Li2CdSiS4
Gap: 3.76 eV

lithium iron(III) pyrophosphate (LiFeP2O7)
Gap: 2.58 eV

lithium orthothiogermanate (Li4GeS4)
Gap: 4.13 eV

Li2CoSnS4
Gap: 2.42 eV

trilithium nitride
Gap: 2.2 eV

lithium aluminum nitride
Gap: 4.4 eV

lithium (Li)
Gap: 0 eV

lithium thioindate (LiInS2)
Gap: 3.57 eV

LISe (LiInSe2)
Gap: 2.86 eV

LiGa0.55In0.45Te2
Gap: 1.84 eV